Values from experiment

## Bi1.92Ru2O6.88 (Fd-3m, 300 K)
Experimental results
unit cell: a = 10.297 Å

## Ni1.6Co0.4P (P-62m)
Experimental results
unit cell: a = 5.886 Å, c = 3.401 Å

## Zn2TeMoO7 (P21, 293 K)
Experimental results
unit cell: 14.14 Å³ per atom

## GaCuO2 (R-3m)
Experimental results
unit cell: a = 3.028 Å, c = 17.112 Å, 11.32 Å³ per atom

## Zr2Co0.365Ni0.635 (I4/mcm, 303 K)
Experimental results
unit cell: a = 6.45 Å, c = 5.336 Å

## Sb2P3O12 (P21/c, 293 K)
Experimental results
unit cell: 12.75 Å³ per atom

## NaC5O2N7H10 (P-1, 178 K)
Experimental results
unit cell: 9.58 Å³ per atom

## Hg3Se2F2 (I213)
Experimental results
unit cell: a = 8.387 Å

## BaTb2NiO5 (Immm)
Experimental results
unit cell: a = 3.783 Å, b = 5.8 Å, c = 11.407 Å, 13.90 Å³ per atom

## CeAl20V2 (Fd-3m, 298 K)
Experimental results
unit cell: a = 14.558 Å, 16.77 Å³ per atom

## TiTe3O8 (Ia-3, 296 K)
Experimental results
unit cell: a = 10.959 Å, 13.71 Å³ per atom

## Pd0.472Cu0.528 (Fm-3m, film)
Experimental results
unit cell: a = 3.76 Å

## Ba2SnTe5 (P21/c, 293 K)
Experimental results
unit cell: 36.63 Å³ per atom

## CH7O3N5 (P-1, 296 K)
Experimental results
unit cell: 9.08 Å³ per atom

## FePt4 (Fm-3m)
Experimental results
unit cell: a = 3.871 Å

## Hg4BiSe2Cl5 (P21/c, powder)
Experimental results
unit cell: b = 10.374 Å